The band-gap energy is 4.76 eV for Zn0.4Mg0.6WO4, 0 eV for TlMg, 1.68 eV for magnesium nickel hydride (Mg2NiH4) and 0.54 eV for dimagnesium germanide (Mg2Ge).